| Crystal | Energy gap (eV) |
|---|---|
| rubidium hexaiodoplatinate(IV) | 1.33 |
| RbHfCuSe3 | 1.2 |